composition & method & net moment [μB per formula unit] \\
\hline
SrRuO3 (Pnma, roughly, extrapolated to 0 K, by SQUID magnetometry, on a single crystal) & experiment & 1.62 \\
PrAlGe (I41md, along c, at a low temperature, from the magnetisation, on a single crystal) & experiment & 2.3 \\
CoCr2O4 (Fd-3m, the net moment of a conical spiral, on a single crystal) & experiment & 0.08 \\
MnAs (P63/mmc, extrapolated to 0 K, on a single crystal) & experiment & 3.4 \\
ScFe2 (P63/mmc, at 4.2 K, by magnetometry) & experiment & 2.9 \\
CuAs2O4 (P42/mbc, at 1.85 K, by SQUID magnetometry, on randomly oriented crystals) & experiment & 1.05 \\
AlVCo2 (Fm-3m) & experiment & 1.95 \\
Al2Ho (Fd-3m, at 2 K, on a single crystal) & experiment & 9.15 \\
BiMnO3 (C2/c, at 5 K) & experiment & 3.9 \\
Fe3Ge (Pm-3m, by magnetisation measurements) & experiment & 6.6 \\
LaCoPO (P4/nmm, at 2 K, from Arrott plots of the magnetisation, on a powder) & experiment & 0.33 \\
PrSi (Pnma, along b, at 2 K, by magnetisation, on a single crystal) & experiment & 2.88 \\
Ca2FeMoO6 (P21/c, give or take 0.1, with Fe on 4% of the Mo sites, at 5 K, by SQUID magnetometry, on a polycrystal) & experiment & 3.6 \\
EuIn2P2 (P63/mmc, in a canted ferromagnet, from the saturation magnetisation, on a single crystal) & experiment & 7.04 \\
GdScGe (I4/mmm, from the magnetisation at 70 kOe) & experiment & 7.1 \\
GdCo3B2 (P6/mmm, extrapolated to 0 K and infinite field, at 4.2 K, by magnetometry, on a polycrystal) & experiment & 6.54 \\